The conduction band of Ba3GeTeS4 lies 2.5 eV above its valence band. How wide is the bandgap in PbBi0.4Sb1.6Te4? It's 0.16 eV. With a bandgap of 3.0 eV, K2ZnTe2 is a semiconductor. CsZnLaTe3 has a 2.12 eV bandgap. Cesium telluride (Cs2Te) is a wide-gap material with a bandgap of about 3.3 eV. AuTeI possesses a bandgap of about 0.9 eV.